Ba2As1.25Sb0.75S5
Energy gap: 1.82 eV

Zn₃As₂
Energy gap: 0.93 eV

Mg₃As₂
Energy gap: 2.6 eV

Cu₃AsSe₄ (I-42m)
Energy gap: 0.88 eV

RhAsSb
Energy gap: 0.4 eV

Rb₃Ta₂AsS₁₁
Energy gap: 2.21 eV

CoAs
Energy gap: 0 eV

CdAs₂
Energy gap: 1.0 eV

Tl₂Au₄S₃
Energy gap: 1.63 eV

BaAu₂S₂
Energy gap: 2.49 eV